NiCo2S4 has no band gap: it is a metal. For CsEuAsS3, $E_g$ = 2.0 eV. The valence and conduction bands of CeErS3 are separated by approximately 1.3 eV. AgTlS2 is a semiconductor. Its band gap is 1.1 eV. K2Au2SnS4 is a semiconductor with a band gap of 2.78 eV. The conduction band of Ge2SeS lies about 1.28 eV above its valence band.